GaMo3 has a band gap of 0 eV. It is a metal.

Mo7Ir3 is a metallic conductor, and has no band gap.

Mo6I2S6 is metallic, so its band gap is 0 eV.

The band gap of AgLu(MoO4)2 is approximately 3.08 eV.

Silver dimolybdate (Eg = 2.63 eV) is a semiconductor.

NaEr(MoO4)2 exhibits a band gap of 3.69 eV.